Band gap
- YbV2BiO8: 2.6 eV
- V6C5: 0 eV